Sn2SbSe2I3 is a semiconductor whose band gap is 1.22 eV.

SnS2 possesses a band gap of around 2.2 eV.

Eg(SnC2(SN)2) = 3.37 eV.

ZnSnSb2 (Eg = 0.4 eV) is a narrow-gap material.